Cu3LuS3 is known to have a band gap of 1.5 eV.

CuBi2O4 is a semiconductor whose band gap is 1.75 eV.

Cu2BaSnSe2S2 is a semiconductor whose band gap is 1.63 eV.

The band gap of K2Cu2GeS4 is approximately 2.3 eV.

Take the band gap of CuGe2P3 to be 0.9 eV.

The band gap in Cu3PSe4 amounts to approximately 1.35 eV.

CuInS2's band gap is 1.53 eV.

The band gap of Cu6Si6O18 is around 3.52 eV.

For CuIn2Se3.5, Eg = 1.22 eV.

Ba3Sc2Cu2S2O5 (Eg = 3.27 eV) is a wide-gap material.